$E_g$(RbCu2VS4) = 1.45 eV. For CuSm3GeS7, the band gap is approximately 2.29 eV. Zr0.2Ti0.8S3 is characterized by a band gap of approximately 1.19 eV. Ag3CuS2 is known to have a band gap of about 1.05 eV. Ce2SiS5 is a semiconductor with a band gap of 2.34 eV. Sr2GeGa2S6O is a wide-gap material with a band gap of approximately 3.15 eV. Ca2Sb2O2S3 has a 2.36 eV band gap. For Cu2GeS0.6Se2.4, $E_g$ = 1.07 eV. The valence and conduction bands of C20H6F12N2S2 are separated by 2.91 eV. It takes about 2.21 eV to lift an electron across the band gap of K3Ta2AsS11.